compound	value (experimental) [K per at.% Fe]
VO2 (P42/mnm, polycrystal): Slope of the metal-insulator transition temperature of VO2 (metallic rutile above, V-V dimerised monoclinic insulator below) with nominal Fe content on the V site, per 1% of V replaced by Fe; positive means Fe raises the transition temperature from about 340 K, destabilising the rutile phase	2.6